The band-gap energy is 0.9 eV for ZnAs, 2.8 eV for ZnCd₃O₄, 3.52 eV for Ba₂ZnTeO₆, 1.58 eV for Cd0.877Zn0.123Te, 0 eV for ZnAg and 2.2 eV for ZnGa₂Se₄.